FeTa3S6 has no bandgap: it is a metal. Iron tetraboride (FeB4) has no bandgap: it is a metal. For iron monosilicide (FeSi), the bandgap is about 0.06 eV. With a bandgap of around 2.07 eV, holmium orthoferrite is a semiconductor. For iron(III) oxychloride, $E_g$ = 1.9 eV. UFe2Si2 has a bandgap of 0 eV. It is a metal.